Cs₂LiYBr₆ has a bandgap of about 5.7 eV.

Bi₂Se₃ is a narrow-gap material whose bandgap is around 0.27 eV.

The bandgap is 3.24 eV in Bi₂O₂(OH)(NO₃), against 3.2 eV in Cs₄Cd(BiCl₆)₂.